compound & method & ordered moment [μB] \\
\hline
TbNi4Co (P6/mmm, hexagonal CaCu5-type, for Tb, 17 K) & experiment & 6 \\
FeRh (Pm-3m, for Fe) & experiment & 3.3 \\
NaFe4Sb12 (Im-3, for Fe) & experiment & 0.25 \\
Fe3BO5 (Pnma, powder, low-temperature charge-ordered ludwigite, doubled c, for Fe, 10 K) & experiment & 3.9 \\
Mn2As (P4/nmm, powder, for Mn) & experiment & 3.5 \\
PrRu2Si2 (I4/mmm, roughly, at 4.5 K, for Pr) & experiment & 2.7 \\
RbFeSe2 (C2/c, powder, for Fe) & experiment & 2.7 \\
FeNi (Fm-3m, for Ni) & experiment & 0.6 \\
Dy2O2Se (P-3m1, for Dy, along c) & experiment & 8.8 \\
MnGeO3 (R-3, at 4.2 K, by neutron diffraction, on a powder, for Mn) & experiment & 4.6 \\
HoInAu (P-62m, give or take 0.1, at 1.5 K, by neutron diffraction, on a polycrystal, for Ho) & experiment & 6 \\
Co3TeO6 (R3, powder, for Co, 1.5 K) & experiment & 2.9 \\
LaMnO3 (Pnma, for Mn) & experiment & 3.9 \\
SrCo1.6Ni0.4As2 (I4/mmm, for Co, 2 K) & experiment & 0.13 \\
Ba2CoAg2(SeO)2 (I4/mmm, powder, for Co, 5 K) & experiment & 4 \\
Cu3Nb2O8 (P-1, powder, triclinic, polar helicoidal magnetic phase, for Cu, 1.6 K) & experiment & 0.89 \\
Ca3Ru2O7 (Cmc21, orthorhombic double-layered perovskite, AF-b phase, for Ru, 3.5 K) & experiment & 1.8 \\
Ba3LaRu2O9 (P63/mmc, 6-layer polytype, powder, for Ru, 1.6 K) & experiment & 1.4 \\
MnPSe3 (R-3, give or take 0.15, at 15 K, by neutron total scattering, on a powder, for Mn) & experiment & 4.7 \\
Rh2SnU2 (P4/mbm, at 1.9 K, by neutron diffraction, on a single crystal, for U) & experiment & 0.53 \\
UCr2Si2C (P4/mmm, tetragonal CeCr2Si2C-type, for Cr, 300 K) & experiment & 0.6 \\
NaVO2 (C2/m, powder, for V) & experiment & 0.98 \\
Rb2MnF5 (P4/mmm, powder, for Mn) & experiment & 3.3 \\
FeO (Fm-3m, for the composition Fe₀.₉₉O, at 8 K, by neutron diffraction, on a powder, for Fe) & experiment & 4 \\